Bandgap
- UTl3: 0 eV
- TlSbP2S6: 2.34 eV
- Tl2Hg3S4: 2.05 eV
- Tl2SnTe5: 0.25 eV
- Tl2TeBr6: 2.06 eV
- Tl2O3: 1.4 eV